| Material | Bandgap (eV) |
|---|---|
| CeRh3 | 0 |
| CePtAl3 | 0 |
| CeCo3B2 | 0 |
| Ce3Sb4Au3 | 0.07 |
| CeIr3B2 | 0 |
| CeSi | 0 |